The accepted value for the band gap of Zn3Ga2Te6 is around 1.53 eV.

The conduction band of AgGaSiSe4 lies around 2.63 eV above its valence band.

The band gap of LiGaSe2 is 3.57 eV.

Another example is Ga0.999Eu0.001N, with a band gap of 3.39 eV.

How wide is the band gap in AgGaS2? It's approximately 2.7 eV.

Zn0.51Mn0.49Ga2Se4 exhibits a band gap of around 2.38 eV.